Bandgap
- RbAuCl4: 2.37 eV
- Rb3Sb: 1.0 eV